Table 4. Band gap of some solids
Material	Eg (eV)
LiGaGe2Se6	2.64
Li0.6Ag0.4GaS2	3.4
dilithium peroxide	3.0
lithium calcium aluminum fluoride (LiCaAlF6)	12.65
Li5GaSe4	3.2
lithium tantalate	4.7
Li2SnS3	2.38
Li0.031Ni0.969O	3.84
lithium gallium diselenide (LiGaSe2)	3.57
lithium iodide	6.1